HfSe2
Bandgap: 1.13 eV

Zn0.92Cd0.08Se
Bandgap: 2.61 eV

Ga0.90In0.10Se
Bandgap: 1.92 eV

NaYbSe2
Bandgap: 1.9 eV

Ga2.5As1.5Se1.5
Bandgap: 1.6 eV

Cs2HgSe2(H2O)2
Bandgap: 2.4 eV